E_g(Ge(BiTe2)2) = 0.2 eV. What is the band gap of Sr2ZnGe2OS6? It is approximately 3.3 eV.